Gap
- NaAu(IO3)4: 2.6 eV
- Ce3Sb4Au3: 0.07 eV
- caesium auride: 2.5 eV
- Au0.5Pt0.5: 0 eV
- K2Au2SnS4: 2.78 eV
- NdAl4Ge2Au: 0 eV